HoMo6Se8 is a metal (E_g = 0 eV). Another example is MgMoO4, with a band gap of 4.97 eV.